Reported measurements

ZrSe3 (P21/m, nanostructure, 8 nm, monoclinic P2_1/m chain-like trichalcogenide): A exciton shift per percent uniaxial tensile strain along b | lab-measured | value 70.2 meV/%
P (Cmce, film, 6 layers): Shift of the lowest optical transition E11 (optical band gap) of 6-layer black phosphorus per 1% of in-plane biaxial strain, tensile positive (the gap widens under tension); linear fit between -0.3% and +0.3% | lab-measured | value 222 meV/%